TlS is a semiconductor. Its bandgap is 0.9 eV. TlGaSe2 is a semiconductor with a bandgap of around 1.93 eV. Cu2Tl2SnS4 is known to have a bandgap of around 1.4 eV. TlPb2Br0.5I4.5's bandgap is 2.39 eV. Tl4PbI6 is a semiconductor. Its bandgap is 2.35 eV. Tl6SeI4 is a semiconductor. Its bandgap is around 1.86 eV. Tl7Sb2 has no bandgap: it is a metal. Tl0.9In0.9Sn0.1Se2 is a semiconductor whose bandgap is approximately 1.66 eV. What is the bandgap of Tl4SnSe4? It is 1.5 eV. It takes 2.8 eV to lift an electron across the bandgap of TlI.